Experimental results

MnGaPt (P63/mmc, 2 K) by measurement -> saturation moment per atom 1.1 μB
CaIrO3 (Cmcm, polycrystal, 5 K) by measurement -> saturation moment per atom 0.008 μB
Ni (Fm-3m) by measurement -> saturation moment per atom 0.616 μB
CrTe (P63/mmc, 2 K) by measurement -> saturation moment per atom 1.117 μB
UGa2 (P6/mmm, 4.2 K) by measurement -> saturation moment per atom 0.9033 μB
VAg(PSe3)2 (C2) by measurement -> saturation moment per atom 0.15 μB
CrFe2Si (Fm-3m, polycrystal, 5 K) by measurement -> saturation moment per atom 0.525 μB
Ga2.76Ge0.24Fe (P42/mnm) by measurement -> saturation moment per atom 0.039 μB